The accepted value for the band gap of Ca3V2O8 is approximately 3.55 eV. What is the band gap of V2GeN? It has none, as it is a metal. V6C5 is a metallic conductor, and has no band gap. Ti0.997V0.003O2 has a 3.16 eV band gap.